| compound | unit cell, experimental |
|---|---|
| Sr3Ti1.5Fe0.5O7 (I4/mmm) | a = 3.891 Å, c = 20.272 Å |
| ScAlMgO4 (R-3m) | a = 3.24 Å, c = 25.15 Å |
| Pu3Pd4 (R-3) | a = 13.344 Å, c = 5.744 Å, 21.09 Å³ per atom |
| CuReH4C4N2O4 (P21/c, 193 K) | 12.24 Å³ per atom |
| TiN0.97O0.23 (Fm-3m, film) | a = 4.239 Å |
| Na3B3H4O8 (Cc, 293 K) | 9.50 Å³ per atom |
| ZnO (P63mc, film) | a = 3.24 Å, c = 5.19 Å |
| Sr2RuO4 (I4/mmm, 100 K) | a = 3.864 Å, c = 12.73 Å |
| Ca3Mn1.1Ru0.9O7 (Cmc21, orthorhombic n=2 Ruddlesden-Popper, Bb21m, Bb21m setting, 10 K) | a = 5.368 Å, b = 5.403 Å |
| Zr0.85Ti0.15S2.92 (P21/m) | a = 5.118 Å, b = 3.599 Å, c = 8.989 Å |
| NiH6C4S5 (P21/c, 293 K) | 15.22 Å³ per atom |
| CuIn0.84Zn0.16Se2 (I-42d, nanostructure) | a = 5.779 Å, c = 11.54 Å |
| YTiSi (P4/nmm, powder) | a = 4.029 Å |
| UTeAs (I4/mmm) | a = 4.15 Å, c = 17.27 Å, 24.79 Å³ per atom |
| OsC4Cl2O4 (P42/mnm) | a = 5.806 Å, c = 11.626 Å, 17.81 Å³ per atom |
| Pt3In2 (P63/mmc, powder, hexagonal Pt3Tl2 type, 300 K) | a = 5.576 Å, c = 13.692 Å |
| C2H2O2N3 (P21/c, 294 K) | 10.19 Å³ per atom |
| GaF3H0.07O0.07 (Cmcm) | a = 7.21 Å, b = 12.398 Å, c = 7.333 Å |
| SbClO (P21/c) | 22.66 Å³ per atom |
| CCl3 (Pnma, 85 K) | a = 11.21 Å, b = 10 Å, c = 6.331 Å, 22.18 Å³ per atom |
| Gd0.7Bi0.3FeO3 (Pnma) | b = 7.711 Å |
| Mg0.8736Li0.1264 (P63/mmc) | a = 3.196 Å, c = 5.156 Å |
| ErHSO5 (P21/c, 90 K) | 10.92 Å³ per atom |
| GdFe6Ga6 (Immm, polycrystal) | a = 8.667 Å, b = 8.598 Å, c = 5.066 Å |
| H10PtC6N4Cl4 (P-1, 293 K) | 12.15 Å³ per atom |
| LiBH14C6O2F4 (P212121, 110 K) | a = 7.108 Å, b = 9.283 Å, c = 15.675 Å, 9.23 Å³ per atom |
| CeSi1.6Ge0.4 (I41/amd) | a = 4.201 Å, c = 13.85 Å |
| LiGaO2 (R-3m, powder) | a = 2.911 Å, c = 14.466 Å |
| Mg0.95Fe0.05SiO3 (Pnma) | b = 6.902 Å |
| C7H9ClNO (P-1, 200 K) | 9.64 Å³ per atom |
| Mn0.7Fe0.3NiGe (P63/mmc, 300 K) | a = 4.065 Å, c = 5.274 Å |
| YbSn3 (Pm-3m) | a = 4.861 Å, 28.72 Å³ per atom |